Experimental results

compound & method & magnetic order \\
\hline
NaMnO2 (Pmmn, in a spatially modulated proper screw, at 5 K, by neutron diffraction, on a powder) & experiment & antiferromagnetic \\
SmNiC2 (Amm2, orthorhombic Amm2) & experiment & ferromagnetic \\
TbTiGe (I4/mmm, of the Tb moments, by neutron diffraction, on a powder, for Tb) & experiment & ferromagnetic \\
Mn3Fe2Si3 (P63/mcm, powder, hexagonal Mn5Si3-type, AF2 and AF1, orthohexagonal setting) & experiment & antiferromagnetic \\
GdIr2Si2 (I4/mmm, tetragonal ThCr2Si2 type) & experiment & antiferromagnetic \\
UPt2Si2 (P4/nmm, k = 0, modulated by k = (0.42, 0, 0), at 2.3 K, by neutron diffraction, on a single crystal) & experiment & antiferromagnetic \\
EuGa4 (I4/mmm, BaAl4-type tetragonal, 4.5 K) & experiment & antiferromagnetic \\
Mn3Pt (Pm-3m, in a triangular pattern) & experiment & antiferromagnetic \\
HO2Tb (P21/m, in a noncollinear pattern, at 4.2 K, by neutron diffraction, on a powder) & experiment & antiferromagnetic \\
NpB2C (R-3m, ThB2C-type rhombohedral) & experiment & antiferromagnetic \\
Fe3Si (Fm-3m, DO3 ordered) & experiment & ferromagnetic \\
YbMnO3 (P63cm, of the Mn moments, with the Yb at the 2a site probably ferromagnetic, down to 1.5 K, by neutron diffraction, on a powder, for Mn) & experiment & antiferromagnetic \\